Cu₂Te has a band gap of approximately 1.04 eV. Hg₂GeTe₄ is known to have a band gap of about 0.4 eV. Ga₂Te₃ has a 1.1 eV band gap. The conduction band of CdGa₄Sb₄Te lies approximately 0.8 eV above its valence band.